Another example is CrVO4, with an energy gap of 2.6 eV.

The energy gap of Pr2Ru2O7 is around 0.25 eV.

The accepted value for the energy gap of SnWO4 (α) is 1.7 eV.

The energy gap of Zn2In2O5 is 2.9 eV.

For CdO, Eg = 0.84 eV.

The conduction band of Li4WO5 lies around 4.0 eV above its valence band.

Ba2Ti2Fe2As4O is a metal, with no energy gap.

Sr2ZnGe2OS6 (Eg = 3.3 eV) is a wide-gap material.

Take the energy gap of Ba2PbO4 to be 1.7 eV.

SrPbO3 has a 1.76 eV energy gap.